Another example is Nb₃Se₁₂I, with a bandgap of 0.2 eV. Cs2SnI5.28Br0.72 is characterized by a bandgap of approximately 1.29 eV. How wide is the bandgap in BiBr0.5I0.5? It's 0.1 eV. The valence and conduction bands of Cs2SnI0.43Cl5.57 are separated by about 3.32 eV. Consider Tl₄CdI₆, which has a bandgap of 2.8 eV. Cs₂NaYI₆ (Eg = 3.65 eV) is a wide-gap material.